Band gap
- Re6Se8Cl2: 1.58 eV
- Re24Ti5: 0 eV
- Ce2Re3Si5: 0 eV
- Ta2Re3: 0 eV
- MoRe: 0 eV
- LaRh3B: 0 eV